Laboratory data

| compound | melting point [K], lab-measured |
|---|---|
| Ni3B (Pnma) | 1439 |
| MnP (Pnma) | 1420 |
| Gd2O3 (Im-3m) | 2693 |
| SiO2 (Fd-3m) | 1993 |
| CuAu (Fm-3m) | 1180 |
| CoCu2SnS4 (I-42m) | 1191 |
| Cs3TbBr6 (Fm-3m) | 1083 |
| Th3Al2 (P4/mbm) | 1574 |
| CClF3 (Cmc21) | 92 |
| Zn(ReO4)2 (P-3m1) | 974 |